{"formula": "Fe2O3 (R-3c): Linear compressibility -(1/d0) dd/dP of the longer Fe-O bond, to the shared octahedral face (positive: shortens under pressure), linear fit from 0 to 25.3 GPa", "source": "measured", "value [1/GPa]": 0.00131}
{"formula": "NaV2O5 (Pmmn): Approximate relative change of the interlayer lattice constant c per GPa of hydrostatic pressure, (Δc/c0)/P, in Pmmn with c = 4.806 Å at ambient pressure; negative means that c shrinks", "source": "measured", "value [1/GPa]": -0.02}
{"formula": "Zr2InC (P63/mmc, powder): Initial slope of the relative in-plane lattice constant a/a0 with quasi-hydrostatic pressure, not uniaxial stress, at room temperature: linear term of the fit a/a0 = 1 - 0.0022 P + 1.6e-5 P^2 (P in GPa, up to 52 GPa); negative means a shrinks under compression", "source": "measured", "value [1/GPa]": -0.0022}
{"formula": "MgTi2O5 (Cmcm): Linear compressibility -(1/d)(dd/dP) of the mean M1-O bond (site about half Mg, half Ti) in a cation-disordered crystal under hydrostatic pressure up to 7.51 GPa; positive means the bond shortens", "source": "measured", "value [1/GPa]": 0.00193}
{"formula": "NbS2 (R3m, 3-layer polytype, powder, along c): Linear compressibility along c (across the layers), -(1/c0) dc/dP, from a linear fit up to 1.5 GPa of hydrostatic pressure; positive means c shrinks; uncertainty 0.004 per GPa", "source": "measured", "value [1/GPa]": 0.01}
{"formula": "UCoGa (P-62m): Initial relative slope of the ferromagnetic Curie temperature with hydrostatic pressure, dln(Tc)/dP; negative means compression lowers Tc (48.8 K at ambient pressure, 46.0 K at 0.73 GPa, 44.5 K at 1 GPa)", "source": "measured", "value [1/GPa]": -0.09}
{"formula": "NbN (P63/mmc, powder): Slope of the relative lattice constant a/a0 with hydrostatic pressure, d(a/a0)/dP, in hexagonal ε-NbN, from a least-squares fit on compression to about 20 GPa (negative means that a shrinks; a0 = 2.9599 Å)", "source": "measured", "value [1/GPa]": -0.00096}
{"formula": "InSe (R3m, 3-layer polytype): Linear compressibility along the a axis (in the layer plane) of γ-InSe under hydrostatic pressure, -(1/a)da/dP in the low-pressure range; positive means that a shrinks", "source": "measured", "value [1/GPa]": 0.0063}
{"formula": "BN (P63/mmc, powder): Initial slope d(a/a0)/dP of the relative in-plane lattice constant of hexagonal BN under hydrostatic pressure at room temperature, the linear term of a quadratic fit over 0-9.5 GPa; negative means contraction", "source": "measured", "value [1/GPa]": -0.00081}
{"formula": "Ti2InC (P63/mmc, powder, 295 K): Linear coefficient β of the relative lattice constant a under quasi-hydrostatic pressure, in the fit a/a0 = 1 + βP + γP² from 0 to 53 GPa at room temperature (γ = +3.2e-6 per GPa²); negative means a shrinks on compression", "source": "measured", "value [1/GPa]": -0.0014}
{"formula": "InN (P63mc): Relative increase of the electron effective mass with hydrostatic pressure, d ln m*/dp, deduced from the electron mobility measured under pressure, in n-type wurtzite InN with 2.4e18 electrons per cm3 (positive: mass rises on compression)", "source": "measured", "value [1/GPa]": 0.034}
{"formula": "C (P63/mmc, in the basal plane): Logarithmic pressure derivative d ln m*/dP of the in-plane cyclotron mass of the majority holes in semimetallic graphite, hydrostatic pressure up to 1.7 GPa; positive means heavier under compression; uncertainty 0.05 per GPa", "source": "measured", "value [1/GPa]": 0.24}
{"formula": "MnNi2Sn (Fm-3m, 5 K): Relative change of the saturation magnetic moment of cubic Ni2MnSn per unit of hydrostatic pressure (not uniaxial stress), d(ln moment)/dp, at 5 K and 5 T for pressures up to 1 GPa; negative means that compression lowers the moment", "source": "measured", "value [1/GPa]": -0.0025}
{"formula": "CdCO3 (R-3c, powder, 295 K): Linear compressibility of the hexagonal a axis, -d(a/a0)/dP, between about 4 and 10 GPa at room temperature (positive means a shrinks under pressure)", "source": "measured", "value [1/GPa]": 0.001}
{"formula": "Ti2SnC (P63/mmc, powder, 295 K): Initial slope of the relative cell volume V/V0 with quasi-hydrostatic pressure (not biaxial strain): linear term of a quadratic fit up to 49 GPa, whose quadratic term is +3.4e-5 per GPa squared; negative means the cell shrinks under compression", "source": "measured", "value [1/GPa]": -0.0055}
{"formula": "AgGaSe2 (I-42d, along c): Linear compressibility of the c axis of AgGaSe2 under hydrostatic pressure (not biaxial strain), -(1/c) dc/dP near zero pressure; positive means c shrinks as pressure rises", "source": "measured", "value [1/GPa]": 0.01007}